RbCuZrS3 is known to have a band gap of 1.44 eV. Another example is BaCuSeF, with a band gap of around 3.0 eV.